Bi12SiO20 exhibits a gap of 3.25 eV.

Eg(Eu2ZnGe2S6O) = 2.35 eV.

CuBi2O4 (Eg = 1.75 eV) is a semiconductor.

The gap in AgIO3 amounts to 3.4 eV.